Band gap
- CaSe: 3.85 eV
- CaAl2S4: 4.63 eV
- CaMg2N2: 3.2 eV
- CaGe3: 0 eV
- Ca2Os2O7: 0.24 eV
- Ca2ZnN2: 1.6 eV
- Ca2Nb2O7: 4.3 eV
- Ba0.928Ca0.072Si2: 1.17 eV
- Ca2Si5N8: 4.96 eV
- CaLa4Ti4O15: 3.79 eV